formula	formation enthalpy (experimental) [kJ/mol]
SmRh2 (Fd-3m)	-196.5
NaGdF4 (P-6, 298 K)	-2306
PtAs2 (Pa-3, give or take 0.051, at 298 K, from decomposition pressures by torsion effusion)	-176
BaYCo2O5.018 (P4/mmm, 298.15 K)	-2044
MoO2 (P21/c, 298 K)	-587.9
NiWO4 (P2/c)	-1127
Mg(HO)2 (P-3m1, at 298 K)	-924.3
Rb2S (Fm-3m, 298 K)	-362
CuBr2 (C2/m, powder, 298.15 K)	-138.5
Mg(AlH4)2 (P-3m1, powder)	-80.33
ZrNi (Cmcm, powder)	-97.1
NaAlH4 (I41/a)	-116
HfMn2 (P63/mmc, give or take 0.021, by direct synthesis calorimetry)	-61
AlCo (Pm-3m, give or take 0.03, by calorimetry, though another measurement gave -0.694 eV)	-108
Mn6N5.40 (I4/mmm)	-430.8
Ca3N2 (Ia-3, 298 K)	-431
Al3Pt2 (P-3m1)	-475
TiPd3 (P63/mmc)	-260
InBr3 (C2/m, at 298 K)	-428.8
KN3 (I4/mcm, 298 K)	-1.7
Yb5Si4 (Pnma, 298 K)	-478.8
Fe2B (I4/mcm, powder, 298 K)	-66.89
Na2MoO4 (Fd-3m, 298.15 K)	-1468
LaZn11 (I41/amd, powder, 298 K)	-256.8
Sc2Co (I4/mcm, give or take 0.02, by direct synthesis calorimetry)	-80.2
GeI4 (Pa-3, powder, 298 K)	-142.3
ScCl3 (R-3, 298 K)	-930
NaNH2 (Fddd, at 298 K, from a table of selected values)	-124
HfAl0.8Zn2.2 (Pm-3m, 300 K)	-148.4
K2S5 (P212121, at 298 K, from a table of recommended values)	-469
Si2N2O (Cmc21, powder, 298.15 K)	-888
Ce2MnN3 (Immm)	-928